Gap
- C₂₂H₂₂N₂O₂S₂: 2.73 eV
- Ni(CN)₂: 2.0 eV
- Zn0.76Ga0.24N0.24O0.76: 2.83 eV
- Si₃N₄: 5.05 eV
- Ni₃N: 0 eV
- Nb₃Al₂N: 0 eV